Values from experiment

formula & method & unit cell \\
\hline
CsLi7P4O14 (P-1, 293 K) & experiment & 12.04 Å³ per atom \\
SmCuP2 (I4/mmm) & experiment & a = 3.839 Å, c = 19.431 Å, 17.90 Å³ per atom \\
ZrP2S6 (P42/m) & experiment & a = 6.682 Å, c = 9.489 Å \\
FeAl3 (C2/m, powder, monoclinic, 303 K) & experiment & a = 15.488 Å, b = 8.085 Å, c = 12.492 Å \\
BaPt2Ga2 (P21/c) & experiment & a = 8.504 Å, b = 6.473 Å, c = 8.198 Å \\
ErInRh (P-62m) & experiment & a = 7.461 Å, c = 3.837 Å, 20.55 Å³ per atom \\
Ca3Ir4Ge4 (I-43m, powder, 293 K) & experiment & a = 7.57 Å \\
C4H15N3S (P21/c, 100 K) & experiment & 8.55 Å³ per atom \\
GaFeO3 (R3c) & experiment & a = 5.025 Å, c = 13.606 Å \\
TlInTe2 (I4/mcm) & experiment & a = 8.494 Å \\
CH3O2N4 (C2/m, 296 K) & experiment & 9.68 Å³ per atom \\
Ti0.796Cr0.204C (Fm-3m) & experiment & a = 4.286 Å \\
H7C2SNO3 (P21/c, 150 K) & experiment & 8.58 Å³ per atom \\
InCo3N (Pm-3m, powder) & experiment & a = 3.854 Å \\
SiB2Mo5 (I4/mcm, powder) & experiment & a = 6.001 Å, c = 11.022 Å \\
CuBS2 (I-42d, powder) & experiment & a = 5.044 Å, c = 8.947 Å \\
FeBr3 (R-3) & experiment & a = 6.4 Å \\
InRe2C9O9 (P21/c) & experiment & 16.54 Å³ per atom \\
TmNi4Ga (P6/mmm, 295 K) & experiment & a = 4.904 Å, c = 4.035 Å \\
Sc2W3O12 (Pbcn, 250 K) & experiment & a = 13.327 Å, b = 9.585 Å, c = 9.675 Å, 18.17 Å³ per atom \\
Cu0.481Pd0.519 (Fm-3m) & experiment & a = 3.774 Å \\
Li2MnO3 (C2/m, powder, monoclinic layered) & experiment & a = 4.926 Å, b = 8.512 Å, c = 5.022 Å \\
MgMnO3 (R-3, powder) & experiment & a = 4.943 Å, c = 13.725 Å \\
Mg0.1Cd0.9CO3 (R-3c) & experiment & a = 4.893 Å, c = 16.189 Å \\
C4H8PO4N3 (P1, 293 K) & experiment & 9.61 Å³ per atom \\
ZnH10C6N4Cl4 (P21/c, 293 K) & experiment & 12.94 Å³ per atom \\
ErPd2Sn (Fm-3m, powder) & experiment & a = 6.684 Å \\
Sn0.963Pd2.001Au0.036 (Pnma) & experiment & a = 5.639 Å, b = 4.302 Å, c = 8.095 Å \\
AgTmMo2O8 (I-4) & experiment & a = 5.195 Å, c = 11.394 Å \\
CuH2SO5 (P-1, 100 K) & experiment & 9.69 Å³ per atom \\
ZnMoO4 (P2/c, 293 K) & experiment & a = 4.698 Å, b = 5.738 Å, c = 4.896 Å \\
AgIn5Te8 (P-42m, powder) & experiment & a = 6.195 Å, c = 12.419 Å \\